Experimental results

Q: What unit cell has been measured for LiAlSiO4 (R3)?
A: a = 13.532 Å, c = 9.044 Å, 11.38 Å³ per atom.

Task: give the experimental result for NbAlRu2 (Fm-3m).
Answer: unit cell a = 6.135 Å, 14.43 Å³ per atom

Task: give the experimental result for U2Ni2In (P4/mbm).
Answer: unit cell a = 7.374 Å

Q: What unit cell has been measured for GePdS3 (C2/m)?
A: a = 14.217 Å, b = 3.453 Å, c = 9.079 Å.